Na (Im-3m, 303 K): Electrical resistivity of bcc sodium at 303 K under a pressure of 0.490 GPa; pressure lowers it from about 5e-8 Ohm m at zero pressure by measurement -> value 3.695 1e-8 Ohm m
Na (Im-3m, 273 K): Electrical resistivity of bcc sodium at 273 K under a hydrostatic pressure of 0.098 GPa; pressure lowers it from about 4.3e-8 Ohm m at zero pressure by measurement -> value 4.066 1e-8 Ohm m